The band-gap energy is 0 eV for SmMo6S8, 0 eV for SmMo6Se8, 0 eV for SmCo9Si4 and 2.2 eV for RbSmGeSe4.